Laboratory data

compound & method & value [J/mol] \\
\hline
BaTiO3 (Amm2, 252 K): Enthalpy absorbed on heating through the orthorhombic (Amm2) to tetragonal transition of BaTiO3 with 5% of the Ba replaced by Pb; lower than the 163 J/mol of Pb-free BaTiO3 in the same study & experiment & 130 \\
SiO2 (P3221): Minus the zero-pressure enthalpy of dissolving rutile TiO2 in quartz (dilute Ti on Si sites), per mole of TiO2: the constant A in the solubility fit RT ln X(TiO2) = A + 1.520 T(K) - 1741 P(kbar) at rutile saturation. The negative sign means that substitution costs energy, about 61 kJ/mol & experiment & -60952 \\